Experimental results

| formula | unit cell, experimental |
|---|---|
| Fe3(PO4)2 (P21/c, powder) | a = 8.88 Å, b = 11.17 Å, c = 6.14 Å |
| KNO3 (Pnma) | b = 5.41 Å |
| La2Pd2O5 (P42/m) | a = 6.7 Å, c = 5.63 Å, 14.1 Å³ per atom |
| Ga1.9Fe0.1O3 (C2/m, monoclinic beta) | b = 3.05 Å |
| LiH3CO3 (Pna21) | a = 9.99 Å, b = 6.5 Å, c = 4.86 Å |
| La (Fm-3m) | a = 5.3 Å, 37.1 Å³ per atom |
| C2H3O2N2 (P-1, 120 K) | 8.9 Å³ per atom |
| Sr2Cu(BO3)2 (Pnma) | b = 10.85 Å |
| SmCu2Ge2 (I4/mmm, 295 K) | a = 4.1 Å, c = 10.25 Å |
| C14H10CdN6S2 (P-1, 294 K) | 12.1 Å³ per atom |
| YSF (P63/mmc, powder) | a = 4.05 Å, c = 16.51 Å |
| Sr0.9955Pr0.003Ti0.5Zr0.5O3 (I4/mcm) | a = 5.66 Å, c = 7.98 Å |
| PrB4 (P4/mbm) | a = 7.24 Å, c = 4.12 Å |
| VPd3 (I4/mmm) | a = 3.85 Å, c = 7.75 Å, 14.3 Å³ per atom |
| LuSF (P4/nmm, powder, 293 K) | a = 3.69 Å, c = 6.81 Å |
| C18H12N4 (P-1, 295 K) | a = 6.39 Å, b = 7.61 Å, c = 8.31 Å |
| MnI2 (P-3m1) | c = 6.82 Å |
| La7Ni3 (P63mc) | a = 10.14 Å, c = 6.47 Å, 28.8 Å³ per atom |
| H7C3N4Cl (C2/c, 233 K) | 9.8 Å³ per atom |
| HfSe3 (P21/m, powder, 295 K) | a = 5.38 Å |
| C2H6O2 (P212121, powder, 220 K) | a = 5.06 Å, b = 6.96 Å, c = 9.27 Å |
| C6H6ON2I2 (P-1, 293 K) | 13.5 Å³ per atom |
| Ca0.75Tb0.25MnO3.036 (Pnma) | a = 5.34 Å |
| BiVO4 (I41/amd, powder, 300 K) | a = 7.3 Å, c = 6.46 Å |